| Crystal | Bandgap (eV) |
|---|---|
| SrIrO3 | 0 |
| Sr2MgMoO6 | 2.7 |
| Sr2SiS4 | 4.35 |
| K2SrTa2O7 | 3.8 |
| SrZnGeS4 | 3.63 |
| SrNi5As3 | 0 |